Bandgap
- LaVO3: 1.1 eV
- Na3VS4: 2.1 eV
- GaV4Se8: 0.17 eV
- ZrV2O7: 2.05 eV
- BiZn2VO6: 2.4 eV
- V3Ge: 0 eV
- PbTa2V2O11: 2.24 eV
- KVO3: 3.1 eV
- V2GeC: 0 eV
- V2O5: 2.24 eV